Table 9. Bandgap of some solids
Material	E_g (eV)
ZnSnO3	3.5
Ag0.5In0.5ZnS2	1.95
ZnSnP14	1.6
ZnAl2S4	3.42
K2Mg0.5Zn2.5Se4	3.06
Zn0.92Cd0.08Se	2.61
ZnSnAs2	0.7
Li0.2Zn0.8Ge1.2Ga0.8N3	3.16
Sr(ZnGe)2	0
Zn3In2S6	2.81